Bandgap
- CuNb₂O₆: 1.9 eV
- Nb₆Sn₅: 0 eV
- Nb₂AlC: 0 eV
- Nb₃B₂: 0 eV
- NbS₂Cl₂: 1.89 eV
- Nb₂O₅: 3.4 eV
- Nb₃Te: 0 eV
- NbS₃ (P21/m): 0.38 eV
- Nb₃Ge: 0 eV
- Sr₂CrNbO₆: 2.36 eV